GeZr3 has no band gap: it is a metal.

ZrN is a metallic conductor, and has no band gap.

The conduction band of BaZrO3 lies around 5.3 eV above its valence band.

ZrIrSb's band gap is 1.9 eV.